Eg(SnSe0.8Te0.2) = 0.6 eV. For CuBiSeCl2, Eg = 1.33 eV. Consider LiH3(SeO3)2, which has a band gap of 4.9 eV. HfS0.8Se1.2 possesses a band gap of about 1.54 eV. The conduction band of AgCd2GaSe4 lies 1.7 eV above its valence band. KAgPSe3 is characterized by a band gap of about 2.39 eV. BiSeBr's band gap is 1.5 eV. What is the band gap of Ba4SiSb2Se11? It is 1.43 eV. Another example is Ga2SeTe2, with a band gap of approximately 1.27 eV. TlSe is characterized by a band gap of 0.74 eV.